The conduction band of OsP₂ lies about 1.2 eV above its valence band.

RuP₄ is a narrow-gap material whose gap is 0.38 eV.

The valence and conduction bands of Zn₃(PS₄)₂ are separated by around 3.3 eV.

For CoP₂, $E_g$ = 0.34 eV.